Nb2Pt has a bandgap of 0 eV. It is a metal. Niobium metal has a bandgap of 0 eV. It is a metal. How wide is the bandgap in chromium orthoniobate (CrNbO4)? It's approximately 2.39 eV. Nb3Be2 is a metallic conductor, and has no bandgap. The bandgap of niobium pentachloride (NbCl5) (2.7 eV) is narrower than that of Bi2GaNbO7 (2.75 eV). Another example is calcium pyroniobate (Ca2Nb2O7), with a bandgap of approximately 4.3 eV. Niobium triselenide (NbSe3) is metallic, so its bandgap is 0 eV. Nb2P5 has a bandgap of 0 eV. It is a metal. Triniobium octachloride (Nb3Cl8)'s bandgap is approximately 1.12 eV.